LaNi₃Cu₂
Bandgap: 0 eV

ZrNi₂Al
Bandgap: 0 eV

hafnium nickel tin (HfNiSn)
Bandgap: 0.49 eV

Lu₂NiMnO₆
Bandgap: 1.56 eV

UAl₃Ni₂
Bandgap: 0 eV

NpIr₂
Bandgap: 0 eV